For BiPd₂, the band gap is zero. Palladium disulfide (PdS₂) is a semiconductor. Its band gap is 0.7 eV. UPd₂Sn has no band gap: it is a metal. For Pd1.5Te2, the band gap is zero. The valence and conduction bands of Bi₂Pd(SeO₃)₄ are separated by about 2.06 eV. Ce₃PdIn₁₁ is a metal ($E_g$ = 0 eV).